The bandgap of W3Si is 0 eV, as it is metallic. NaBiMoWO8 is known to have a bandgap of 3.24 eV. The bandgap in SnWO4 (α) amounts to around 1.7 eV. Ca3WO6 is a wide-gap material whose bandgap is 3.6 eV.